Measured properties

| formula | value [meV per % Bi], measured |
|---|---|
| GaSb (F-43m, film, 300 K): Approximate reduction of the 300 K band gap per 1% of Sb replaced by Bi, linear up to 9.6% Bi; positive means the gap narrows | 35 |
| InSb (F-43m, film, 83 K): Approximate decrease of the band gap (photoluminescence peak) of InSb per 1% of Sb atoms replaced by Bi, at 83 K, with the Bi content (up to 1.9%) inferred from X-ray diffraction, which the authors think less accurate than backscattering; positive means the gap narrows | 20 |